Take the band gap of SrSiN₂ to be around 4.2 eV. Another example is C₁₆H₂₄Cl₄CuN₂, with a band gap of around 2.53 eV. Dibarium nitride (Ba₂N) has no band gap: it is a metal. The accepted value for the band gap of lithium magnesium nitride (LiMgN) is about 3.3 eV. Ca₅Bi₂(NH)₂ is a semiconductor with a band gap of 0.94 eV. Zinc germanium dinitride is a wide-gap material whose band gap is about 3.3 eV. The band gap of BeGeN₂ is about 4.9 eV. How wide is the band gap in Ca6As1.01Sb0.99N2? It's 1.5 eV. For LaTaO₂N, the band gap is 1.9 eV. Thorium nitride chloride ($E_g$ = 3.79 eV) is a wide-gap material.